Cu₃SbSe₄
Band gap: 0.31 eV

IrSe₂
Band gap: 1.0 eV

HfS1.6Se0.4
Band gap: 1.73 eV

CsGaSe₃
Band gap: 2.17 eV

Tl₂Sn(AsSe₃)₂
Band gap: 1.08 eV

Cd0.45Mg0.55Se
Band gap: 2.82 eV